Take the bandgap of Li0.5Zn0.5Ge1.5Ga0.5N3 to be 3.27 eV.

The bandgap in Li0.9Zn0.1Ge1.9Ga0.1N3 amounts to 3.72 eV.